Laboratory data

composition, source, static permittivity
"Pb0.66Sn0.34Se (Fm-3m, 300 K)", experimental, 450